{"formula": "Sb2Te1.45Se1.55 (R-3m)", "source": "lab-measured", "unit cell": "a = 4.156 Å, c = 29.772 Å"}